Tl2S5 is known to have a gap of about 1.5 eV. Cu2S (chalcocite) is characterized by a gap of 1.2 eV. SnS1.76Se0.24 has a 1.95 eV gap. For SnP2S6, the gap is approximately 2.3 eV. KInSnS4 is known to have a gap of 2.3 eV. It takes 1.8 eV to lift an electron across the gap of Pb5S2I6.